Reported measurements

Task: give the experimental result for S (Fddd).
Answer: unit cell a = 10.437 Å, b = 12.845 Å, c = 24.369 Å, 25.52 Å³ per atom

Q: What unit cell has been measured for Na2Co3H10S3O18 (Cmc21, 298 K)?
A: a = 19.785 Å, b = 7.279 Å, c = 9.966 Å, 9.97 Å³ per atom.

Q: What unit cell has been measured for Fe2Cu2Ge4O13 (P21/m, 290 K)?
A: 11.85 Å³ per atom.

Q: What unit cell has been measured for La5V3Se6O7 (Pmmn, 293 K)?
A: a = 3.911 Å, b = 18.174 Å, c = 10.467 Å, 17.71 Å³ per atom.

Q: What unit cell has been measured for H3C6SO2 (P21/c, 293 K)?
A: 11.24 Å³ per atom.

Q: What unit cell has been measured for SrAg5 (P6/mmm)?
A: a = 5.644 Å, c = 4.631 Å, 21.29 Å³ per atom.

Task: give the experimental result for Ho2O3 (Ia-3).
Answer: unit cell a = 10.606 Å, 14.91 Å³ per atom

Q: What unit cell has been measured for Mn3O4 (I41/amd)?
A: a = 5.765 Å, c = 9.442 Å, 11.21 Å³ per atom.

Q: What unit cell has been measured for PrZn (Pm-3m)?
A: a = 3.692 Å, 25.16 Å³ per atom.

Q: What unit cell has been measured for ZrB12 (Fm-3m, powder)?
A: a = 7.412 Å.

Q: What unit cell has been measured for C14H14Cl2HgN2O (P-1, 293 K)?
A: a = 7.972 Å, b = 9.355 Å, c = 10.602 Å.

Q: What unit cell has been measured for V (Im-3m)?
A: a = 3.016 Å, 13.72 Å³ per atom.